Laboratory data

- Sr2ZnTeO6 (C2/m, powder): unit cell (experimental) b = 5.62 Å